RbPbPSe₄'s forbidden gap is 2.07 eV.

Rb0.25WO3 has a forbidden gap of 0 eV. It is a metal.

Rubidium bromide is an insulator with a forbidden gap of around 7.4 eV.

Take the forbidden gap of rubidium germanium chloride (RbGeCl₃) to be about 3.9 eV.